Germanium diselenide is a semiconductor. Its band gap is 2.5 eV. For Cs2Ga2Se5, Eg = 2.08 eV. ZrSSe is characterized by a band gap of around 1.46 eV. Another example is CuGaSSe, with a band gap of approximately 2.08 eV.